Cu₂GeSe₃ has a 0.78 eV band gap. Cu₆PS₅Br possesses a band gap of approximately 2.2 eV. Cu₂MnAl is a metallic conductor, and has no band gap. UCu₅ has a band gap of 0 eV. It is a metal. Ca₂CuO₃ is a semiconductor with a band gap of about 1.7 eV. The accepted value for the band gap of Eu₂CuO₄ is about 1.7 eV. CuAlBrCl₃'s band gap is approximately 4.39 eV. CuAlTe₂ is known to have a band gap of 2.06 eV. La₅Cu₆O₄S₇ is a semiconductor. Its band gap is 2.0 eV. Cu₂PbSiS₄ is a semiconductor. Its band gap is 1.69 eV.